Measured properties

compound, source, value [cm-1]
"SiO2 (P3121): Frequency of the second-highest alloy-induced Si-O-Ge Raman line in alpha-quartz with 93.3% of Si replaced by Ge, at room temperature. The line is absent from pure SiO2 and GeO2, and falls to 907.7 cm-1 at 98.2% Ge", experimental, 911
"ZnSe (P63mc, film): Wavenumber of a new Raman peak that appears when ZnSe is doped with nitrogen, assigned (with the help of calculations) to the vibration of N substituting Se in the wurtzite phase", experimental, 555
"TePb (Fm-3m): Frequency of the local vibrational mode of S substituting for Te in PbTe (2 to 5% of Te sites), lying above the host's optical band", experimental, 151
HfN (Fm-3m): Upper acoustic-band Raman peak (longitudinal Hf vibrations near the zone boundary) under 10 GPa of compression without a pressure medium; up from 169 cm-1 at zero pressure, experimental, 171
"ZnTe (F-43m, 300 K): Frequency at 300 K of the Zn-Te transverse optical phonon in Zn0.91Mg0.09Te (9% of Zn replaced by Mg), lower than the 176 cm-1 that the source quotes for pure ZnTe", experimental, 172
"Sb2Te3 (R-3m, powder): Frequency of the Eg(2) Raman mode with 80% of the Sb replaced by Bi (Bi1.6Sb0.4Te3), down from a literature value of 114.2 cm-1 in pure Sb2Te3", experimental, 103.2
"Ba2LaNbO6 (C2/m, powder, 83 K): Energy of the excitation band assigned to charge transfer between O2- and the Mn4+ dopant (band position, not its onset) in Ba2LaNbO6 with 1% Mn on the Nb site, at 83 K", experimental, 31684
"TiO2 (I41/amd, film): frequency of the lower Eu transverse optical mode under in-plane tensile strains of 1.67% along a and 1.44% along b (262 cm-1 in an unstrained single crystal)", experimental, 244.6
"TiO2 (Pnma, powder): Wavenumber (approximate) of the second prominent Raman band of cotunnite-type TiO2 compressed to 38(4) GPa at room temperature; the value at that pressure, not a shift", experimental, 526
"S (R-3, polycrystal, 295 K): Raman frequency of the Eg S-S stretching mode of rhombohedral S6 compressed to 20.0 GPa at room temperature (452 cm-1 at ambient pressure in earlier work)", experimental, 484.3
HfN (Fm-3m): Lower acoustic-band Raman peak (transverse Hf vibrations near the zone boundary) under 10 GPa of compression without a pressure medium; up from 125 cm-1 at zero pressure, experimental, 136
"TePb (Fm-3m): Frequency of the local vibrational mode of S substituting for Te in PbTe (dilute limit, from crystals with 2% and 5% S), lying above the host's optical band", experimental, 151